Mg₂PN₃ is a wide-gap material with a forbidden gap of approximately 5.0 eV.

The forbidden gap of MgMo₆S₈ is 0 eV, as it is metallic.